Nb has no band gap: it is a metal.

NbTe4 is metallic, so its band gap is 0 eV.

For Nb0.6Ir0.4, the band gap is zero.

Nb3Ir is a metal ($E_g$ = 0 eV).

Nb2B5 is a metal ($E_g$ = 0 eV).

What is the band gap of Al3Nb? It has none, as it is a metal.

Another example is CuNbO3 (monoclinic), with a band gap of 2.0 eV.

NbAs2 is metallic, so its band gap is 0 eV.

With a band gap of 3.46 eV, CaBi2Nb2O9 is a wide-gap material.

How wide is the band gap in LiNb0.11Ta0.89O3? It's about 4.01 eV.